Measured properties

composition & method & unit cell \\
\hline
CeScSi (I4/mmm) & experiment & a = 4.295 Å, c = 15.78 Å, 24.26 Å³ per atom \\
NaCaMn2P3H2O12 (C2/c) & experiment & 11.26 Å³ per atom \\
RhS2 (Pa-3) & experiment & a = 5.585 Å, 14.52 Å³ per atom \\
TiCo3 (Pm-3m) & experiment & a = 3.614 Å, 11.80 Å³ per atom \\
SnTe (Fm-3m) & experiment & a = 6.317 Å \\
Sr2In2O5 (Ima2) & experiment & a = 15.84 Å, b = 6.049 Å, c = 5.81 Å, 15.46 Å³ per atom \\
AlTlF4 (P4/mmm) & experiment & a = 3.659 Å, c = 6.438 Å, 14.36 Å³ per atom \\
SrEr2O4 (Pnma, powder, orthorhombic Pnam, Pnam setting, 80 K) & experiment & a = 10.017 Å, b = 11.854 Å, c = 3.385 Å \\
MnCo1.95Ir0.05Si (Fm-3m) & experiment & a = 5.672 Å \\
SrP2Pd2 (I4/mmm) & experiment & a = 4.241 Å, c = 9.719 Å, 17.48 Å³ per atom \\
GdAl2Pt5 (I4/mmm, polycrystal) & experiment & a = 4.093 Å, c = 15.011 Å \\
ZnFe4NiO8 (Fd-3m) & experiment & a = 8.392 Å \\
Yb2Ge2O7 (P41212) & experiment & a = 6.745 Å, c = 12.26 Å \\
Mg2GeB2Rh5 (P4/mbm) & experiment & a = 9.317 Å, c = 2.906 Å, 12.61 Å³ per atom \\
CeMnSi (P4/nmm, powder) & experiment & a = 4.124 Å, c = 7.329 Å \\
TmCuW2O8 (P2/c) & experiment & 12.11 Å³ per atom \\
CuCrS2 (R3m, powder, layered rhombohedral R3m) & experiment & a = 3.48 Å, c = 18.68 Å \\
Ti0.1Zr0.9Co (Pm-3m) & experiment & a = 3.179 Å \\
La3Te4 (I-43d) & experiment & a = 9.619 Å, 31.79 Å³ per atom \\
YbMn2Sb2 (P-3m1, 300 K) & experiment & a = 4.524 Å, c = 7.441 Å \\
V2O5 (Pmmn, powder, 12 K) & experiment & a = 3.562 Å \\
Al (Fm-3m, 298 K) & experiment & a = 4.05 Å, 16.60 Å³ per atom \\
Ce0.4La0.6Ni9Si4 (I4/mcm, tetragonal ordered variant of NaZn13 type) & experiment & a = 7.851 Å, c = 11.461 Å \\
C3HCl2 (P-1, 2 K) & experiment & 15.32 Å³ per atom \\